With a bandgap of 4.2 eV, CsLiMoO4 is a wide-gap material. In2Mo6Te6 has no bandgap: it is a metal. Mo8Ga41 has a bandgap of 0 eV. It is a metal. MoVC is a metal, with no bandgap.